The band gap is 1.79 eV for CsI3, 2.35 eV for (K3I)SmB12(GaS4)3, 2.28 eV for CuH3C4IN, 2.92 eV for AgH3C4IN, 0 eV for Mo6I2S6, 5.58 eV for BaBrI, 1.93 eV for Hg3Te2I2, 2.29 eV for Pb2.8SBr1.8I1.9, 2.3 eV for TlPbI3 and 1.7 eV for BiI3.